The accepted value for the energy gap of Li0.9Zn0.1Ge1.9Ga0.1N3 is 3.72 eV.

Li₃VO₄ exhibits an energy gap of about 3.87 eV.

Li₆PS₅Cl exhibits an energy gap of about 3.88 eV.

Li₃GaN₂ is a wide-gap material with an energy gap of 4.15 eV.